The bandgap of KBiS2 (alloy) (1.23 eV) is narrower than that of BiOIO3 (3.2 eV). The bandgap in Cs3Sb0.48Bi1.52Cl9 amounts to about 2.88 eV. For BiS2, E_g = 1.1 eV. Bi3Rh is a metal, with no bandgap. Bi2Rb is a metal, with no bandgap.